strontium titanium trioxide (SrTiO₃)
Gap: 3.2 eV

samarium orthoniobate (SmNbO₄)
Gap: 4.95 eV

lead bismuth niobate (PbBi₂Nb₂O₉)
Gap: 2.88 eV

plumbic oxide (PbO₂)
Gap: 1.7 eV

PbSbO₂I
Gap: 2.48 eV

sodium tantalate (NaTaO₃)
Gap: 4.0 eV